The gap is 1.65 eV for Cu₃HoS₃, 3.47 eV for Cu₆Ge₆O₁₈, 2.1 eV for BaPrCuS₃, 2.44 eV for Cu3NbS3.4Se0.6, 2.0 eV for La5Cu6.33O4S7, 1.3 eV for CuIn₅S₈, 3.0 eV for BaCuSeF, 1.54 eV for Li₂CuMo₂O₈, 0.95 eV for Cu₃SbSe₃ and 0.95 eV for KMnCuTe₂.